Some typical values of the forbidden gap are 0 eV for Tl7Sb2, 2.85 eV for Cs3Sb1.7Bi0.3Cl9, 0.3 eV for Sb2Te3 and 2.9 eV for Gd2InSbO7.